B12As2
Energy gap: 3.47 eV

GaAs0.6P0.4
Energy gap: 1.91 eV

IrSi3As3
Energy gap: 1.2 eV

CdGeAs2
Energy gap: 0.53 eV

Ga0.832In0.168As0.134Sb0.866
Energy gap: 0.56 eV

UAsS
Energy gap: 0 eV

CaAs3
Energy gap: 0.17 eV

CsAu
Energy gap: 2.5 eV

Ce3Sb4Au3
Energy gap: 0.07 eV

Cs2Au2I6
Energy gap: 1.31 eV